compound & method & heat capacity [J/(mol K)] \\
\hline
Cu2S (P21/c, 298.15 K) & experiment & 76.83 \\
W (Im-3m, 300 K) & experiment & 24.35 \\
PH6NO4 (I-42d, 303 K) & experiment & 136.9 \\
Sr3ZnIrO6 (R-3c, powder, rhombohedral A3BB'O6 chain structure, 295 K) & experiment & 224.9 \\